Band gap
- MgPtSi: 0 eV
- GePtYb: 0 eV
- UPt2Sn: 0 eV
- Pt0.5Ni0.5: 0 eV
- Ta3Pt: 0 eV
- LaPt2Si2: 0 eV
- UPt5: 0 eV
- Ce3PtIn11: 0 eV
- lithium platinate: 2.3 eV
- Li2Pt3B: 0 eV